The band gap of KBiP2S6 is 2.3 eV.

Ba2BiInSe5 ($E_g$ = 1.4 eV) is a semiconductor.

The valence and conduction bands of AgBiTe2 are separated by 0.3 eV.

For GdV2BiO8, the band gap is approximately 2.6 eV.